What is the band gap of Li2MgGeO4? It is 5.47 eV.

Mg0.27Zn0.73O possesses a band gap of approximately 3.92 eV.

The valence and conduction bands of Ca3SiO are separated by 0.87 eV.

E_g(Zn2SiO4) = 5.4 eV.

How wide is the band gap in Ca12Al14O33? It's about 7.0 eV.

RbBe2BO3F2 has a 8.18 eV band gap.